Energy gap
- BaZrS3: 1.81 eV
- SbSI: 1.84 eV
- SrZnGeS4: 3.63 eV
- Tb4GaSbS9: 2.44 eV
- TaSSe: 0 eV
- Rb3Cu8S6: 0 eV
- NdSF: 2.6 eV
- HfS2: 1.96 eV
- OsAsS: 1.3 eV
- KCu4S3: 0 eV